How wide is the forbidden gap in CaMgZnN2? It's about 2.45 eV. ZnS0.7O0.3 is known to have a forbidden gap of 3.1 eV. What is the forbidden gap of BaZn(TeO3)Cl2? It is 4.48 eV. What is the forbidden gap of zinc metavanadate? It is 2.09 eV. It takes 3.25 eV to lift an electron across the forbidden gap of Na2ZnGe2S6. Zn0.51Ga0.49N0.49O0.51's forbidden gap is approximately 2.65 eV.